{"formula": "Cu1.96Zn0.99Ge0.28Si0.74Se4 (Pmn21, 295 K)", "source": "measured", "unit cell": "a = 7.84 Å, b = 6.75 Å, c = 6.464 Å"}
{"formula": "Si2N2O (Cmc21)", "source": "measured", "unit cell": "a = 8.843 Å, b = 5.473 Å, c = 4.835 Å, 11.70 Å³ per atom"}
{"formula": "Bi2Se3 (R-3m, rhombohedral tetradymite-type, hexagonal setting)", "source": "measured", "unit cell": "a = 4.136 Å, c = 28.615 Å"}
{"formula": "C7H9AuN4S2 (P-1, 100 K)", "source": "measured", "unit cell": "12.32 Å³ per atom"}
{"formula": "H5C5NO (P41212, 295 K)", "source": "measured", "unit cell": "a = 5.498 Å, c = 13.334 Å, 8.40 Å³ per atom"}
{"formula": "NH4PbC5OI2 (P-1, 293 K)", "source": "measured", "unit cell": "16.71 Å³ per atom"}
{"formula": "TlIn5S7 (P21/m)", "source": "measured", "unit cell": "23.05 Å³ per atom"}
{"formula": "MgMnGe (P4/nmm, powder)", "source": "measured", "unit cell": "c = 6.535 Å"}